| Compound | Band gap (eV) |
|---|---|
| NiNb₃S₆ | 0 |
| SnIn₄S₈ | 2.0 |
| LaMg₆Ga₆S₁₆ | 3.0 |
| Ce₃Br(SiS₄)₂ | 2.82 |